Band gap
- SnSe0.87S0.1I0.03: 0.93 eV
- Sn3Sb2: 0 eV
- Cs2Sn0.5Ti0.5Br6: 1.82 eV
- Ce2Sn5: 0 eV
- Cs2SnAs2Se9: 1.45 eV
- Rb2SnBr3Cl3: 3.14 eV